Another example is K2ZnSe2, with a forbidden gap of about 3.4 eV.

For KBiS2 (alloy), the forbidden gap is 1.23 eV.